Cu0.68Ga0.64Ge0.35S2
Energy gap: 2.3 eV

KCu3S2
Energy gap: 1.46 eV